BiOBr0.875I0.125 is a semiconductor. Its energy gap is 2.0 eV. Bi₂Sn₂O₇ possesses an energy gap of around 2.75 eV. The energy gap is 0.24 eV in Mg3Sb1.1Bi0.9, against 0.1 eV in BiBr0.5I0.5. For Bi₂TeO₅, Eg = 3.21 eV. BiMnO₃ has a 0.9 eV energy gap.